SnS1.88Se0.12 (E_g = 2.01 eV) is a semiconductor.

The bandgap of Cu2ZnSn0.3Ge0.7S4 (1.98 eV) is narrower than that of Ba₄Ge₃S₉Cl₂ (2.91 eV).

The conduction band of KCuLa₂S₆ lies about 2.4 eV above its valence band.

The bandgap of Tb₄GaSbS₉ is around 2.44 eV.

The valence and conduction bands of Cs(SbS₂)₂ are separated by 2.05 eV.

AgAsS₂ and LiInS₂ have bandgaps of 2.08 and 3.57 eV, respectively.

The bandgap is 3.08 eV in Er₃GaS₆, against 3.0 eV in Rb₄GeP₄S₁₂.